The accepted value for the band gap of Pb2V3Se5O18 is 3.14 eV.

V2PbO6 is characterized by a band gap of approximately 2.6 eV.

V2GeC is metallic, so its band gap is 0 eV.

The band gap in PbTa2V2O11 amounts to approximately 2.24 eV.

Lithium metavanadate (LiVO3) has a band gap of approximately 3.1 eV.

BiMnVO5 (E_g = 1.8 eV) is a semiconductor.

The valence and conduction bands of Ti0.993V0.007O2 are separated by 3.18 eV.

V5Al8 has a band gap of 0 eV. It is a metal.

VN0.80 has no band gap: it is a metal.

Another example is GdV2BiO8, with a band gap of approximately 2.6 eV.